Cs(SbS2)2 is a semiconductor whose band gap is about 2.05 eV. The accepted value for the band gap of Cs2TiI2Br4 is 1.38 eV. For CsIO2F2, Eg = 4.5 eV. Caesium antimony iodide (Cs3Sb2I9)'s band gap is about 2.04 eV.